Values from experiment

composition & method & magnetic order \\
\hline
LaFe2Si2 (I4/mmm, down to 5 K, by magnetometry, on a polycrystal) & experiment & none \\
CeCo2Ge2 (I4/mmm, down to 0.4 K, by heat capacity and magnetisation, on a single crystal) & experiment & none \\
DyInMg (P-62m, by magnetic susceptibility, at low temperature) & experiment & antiferromagnetic \\
B6Co12Ho (R-3m, by magnetometry and neutron diffraction, at low temperature) & experiment & ferrimagnetic \\
LiCoPO4 (Pnma, olivine, orthorhombic) & experiment & antiferromagnetic \\
HoSnPd2 (Fm-3m, in an fcc type-II pattern with an additional modulation, by neutron scattering, at low temperature) & experiment & antiferromagnetic \\
YbMg2Cu9 (P63/mmc, with divalent Yb that has no moment, down to 2 K, by magnetisation and resistivity, on a single crystal) & experiment & none \\
MnNiSi (Pnma, of the Mn moments, for Mn) & experiment & ferromagnetic \\